CuGaSSe's band gap is around 2.08 eV. Another example is Cu2BaSiSe4, with a band gap of approximately 2.62 eV.